The band gap of Sr2FeGe2S6O is 2.24 eV.

With a band gap of 1.83 eV, CaFeSeO (Pnma) is a semiconductor.

The band gap of FeP2 is 0.37 eV.

For Lu0.5Sc0.5FeO3, E_g = 1.75 eV.

Er2Fe3Si5 is a metallic conductor, and has no band gap.

For FeNiSb6, the band gap is 0.16 eV.

The valence and conduction bands of PbFe2Te4 are separated by around 0.55 eV.

For Bi3Fe, the band gap is zero.

For PbFe12O19, the band gap is around 2.3 eV.

Cu2FeSnS4 is characterized by a band gap of approximately 1.5 eV.